SnSe0.8Te0.2
Band gap: 0.6 eV

Se0.5Te0.5
Band gap: 0.75 eV

AgTe
Band gap: 0.73 eV

Ga2SeTe2
Band gap: 1.27 eV